Mn2Ga has a band gap of 0 eV. It is a metal. What is the band gap of UGa5Ni? It has none, as it is a metal. With a band gap of 2.11 eV, Cu0.735Ga0.71Ge0.285S2 is a semiconductor. For Ga0.877In0.123As0.112Sb0.888, Eg = 0.58 eV. Eg(CsGaSnS4) = 3.02 eV. For Ga3Zr, the band gap is zero. AgGaGe2Se6 is a semiconductor. Its band gap is 2.15 eV. For ZnGa2Se4, Eg = 2.2 eV. ZnGa2Te4 has a wider band gap (1.35 eV) than Ga0.5In0.5As (0.72 eV).